The band-gap energy is 3.87 eV for LaTa₃O₉ and 2.5 eV for LaS1.86Se0.14.